Cu2CdGeS4
Bandgap: 2.05 eV

CuTe2I
Bandgap: 1.2 eV

Ca2CuO3
Bandgap: 1.7 eV

Cu2Sn3S7
Bandgap: 0.93 eV